Some typical values of the band gap are 7.2 eV for scandium(III) phosphate and 3.2 eV for ScNb(PbO3)2.